Pb2WO5 (C2/m) possesses a gap of 3.9 eV.

The conduction band of CsPbBr1.5Cl1.5 lies around 2.72 eV above its valence band.